Reported measurements

K0.87Bi1.13O3 (Pm-3m) was studied experimentally, and its unit cell equals a = 4.234 Å.